formula, source, Vickers hardness [GPa]
Zr (P63/mmc), experimental, 0.886
FeTe2 (Pnnm), experimental, 2.91
"VCrNbMoTaB5 (Cmcm, 99.4% dense, load 9.8 N)", experimental, 24.3
"Ag2Te (P21/c, load 0.98 N)", experimental, 0.294
"Fe3C (Pnma, (100) face, load 0.98 N, 295 K)", experimental, 9.93
"LaB6 (Pm-3m, polycrystal, load 98 N)", experimental, 16.3
MnB4 (P21/c), experimental, 35.3
"TbB6 (Pm-3m, load 0.98 N)", experimental, 22.6
"Ag3Sb (Pmm2, load 0.98 N)", experimental, 1.76
"Yb3ScAl12 (Pm-3m, load 1.96 N)", experimental, 2.54
"V11Ge8 (Pnma, polycrystal)", experimental, 5.2
"Ni0.78Cu0.2Al1.018 (Pm-3m, load 0.49 N)", experimental, 3.98
"Zr1.02Sc0.98Al6 (Pm-3m, load 1.96 N)", experimental, 1.21
Ag7PS6 (P213), experimental, 0.9031
"NdB6 (Pm-3m, load 0.69 N)", experimental, 24.9
"Ga2O3 (C2/m, (-201) face)", experimental, 8.8